The conduction band of Te₂V₂O₉ lies 2.0 eV above its valence band. KOs₂O₆ is a metal (Eg = 0 eV). NaBi₃O₄Cl₂ has a bandgap of about 3.04 eV. Another example is Ba₃Sc₂Cu₂Se₂O₅, with a bandgap of approximately 3.09 eV. SrRuO₃ has a bandgap of 0 eV. It is a metal. Eg(SrHfO₃) = 6.1 eV. Another example is C₅H₆ClN₃O₂, with a bandgap of around 2.87 eV. BaTi(PO₄)₂ has a 3.8 eV bandgap. The accepted value for the bandgap of SbO₂ is about 3.26 eV. The accepted value for the bandgap of Li₂ZrTeO₆ is 4.06 eV.